The band gap is 1.26 eV in La2PbSe4, against 0.28 eV in Pb0.88Ge0.12Se. PbTaSe2 is metallic, so its band gap is 0 eV. Going from lead telluride (PbTe) to CsPbCO3F, the band gap rises from 0.31 eV to 4.15 eV. Pb3Th is a metal, with no band gap. Au2Pb is a metal, with no band gap. The valence and conduction bands of Ga4Pb4GeS12 are separated by about 2.35 eV. YPd2Pb is a metal, with no band gap. Pb3Se2Br2 is a semiconductor. Its band gap is around 1.48 eV.